Experimental results

CaGeO3 (Pnma, 295 K) | measured | unit cell c = 5.262 Å
CeSiO4 (I41/amd) | measured | unit cell a = 6.956 Å, c = 6.195 Å, 12.49 Å³ per atom
GdFe4Cu3O12 (Im-3, 300 K) | measured | unit cell a = 7.332 Å, 9.85 Å³ per atom
CaAl2Si2H4O10 (Cmcm, 296 K) | measured | unit cell a = 5.852 Å, b = 8.797 Å, c = 13.126 Å, 8.89 Å³ per atom
ZnP2 (P43212) | measured | unit cell a = 5.059 Å, c = 18.506 Å
CaMgSn (Pnma) | measured | unit cell a = 7.86 Å, b = 4.66 Å, c = 8.74 Å
CeMn2Si2 (I4/mmm, powder, ThCr2Si2-type tetragonal, 4 K) | measured | unit cell a = 3.97 Å, c = 10.435 Å
Sr2Cu3O5 (Cmmm, powder, 290 K) | measured | unit cell a = 3.929 Å
NaLi5N2 (Pm) | measured | unit cell 13.75 Å³ per atom
C4H6O2 (C2/c) | measured | unit cell a = 15.32 Å, b = 4.021 Å, c = 16.17 Å
KAl(MoO4)2 (P-3m1) | measured | unit cell a = 5.545 Å, c = 7.07 Å
NdMnAsO (P4/nmm) | measured | unit cell a = 4.049 Å, c = 8.893 Å
LaSb5O12 (R-3m, 295 K) | measured | unit cell a = 7.271 Å, c = 16.467 Å
LaPd (Cmcm) | measured | unit cell a = 3.947 Å, b = 11.036 Å, c = 4.663 Å
VSe2 (P-3m1, powder, 1T trigonal) | measured | unit cell a = 3.356 Å, c = 6.104 Å
Pu2Co (P-62m) | measured | unit cell a = 7.763 Å, c = 3.648 Å
Na2MgH32S2O24 (P-1, 298 K) | measured | unit cell 9.23 Å³ per atom
Ba2UP2O10 (P-1, 293 K) | measured | unit cell 15.52 Å³ per atom
K3BP3H3O12 (C2/c, 293 K) | measured | unit cell 12.71 Å³ per atom
Cs3As7 (Pbca) | measured | unit cell a = 10.228 Å, b = 13.176 Å, c = 21.952 Å, 36.98 Å³ per atom
Mn2Hg2SF6 (Fd-3m) | measured | unit cell a = 10.955 Å, 14.94 Å³ per atom
C2H3 (P-1, 262 K) | measured | unit cell 8.37 Å³ per atom
Mn3AsH4O8 (Pnma, 293 K) | measured | unit cell a = 9.483 Å, b = 13.03 Å, c = 5.339 Å, 10.31 Å³ per atom
LiAlSi2O6 (C2/c) | measured | unit cell 9.72 Å³ per atom